ZnI2 is a wide-gap material whose forbidden gap is 4.75 eV. The valence and conduction bands of Cs2AgBr2I are separated by about 3.53 eV. Zn(IO3)2 has a forbidden gap of 3.9 eV. The accepted value for the forbidden gap of HgI is 2.37 eV. With a forbidden gap of 1.84 eV, SbSI is a semiconductor. The forbidden gap in CdI2 amounts to 3.5 eV.